Consider CaTaO₂N, which has a band gap of 2.4 eV.

CaO has a band gap of 7.0 eV.

Ca₅Mg₄(VO₄)₆ has a 2.59 eV band gap.

The band gap in Ca₃GeO amounts to approximately 0.8 eV.

CaF₂ exhibits a band gap of around 12.0 eV.

CaCl₂ has a band gap of 10.5 eV.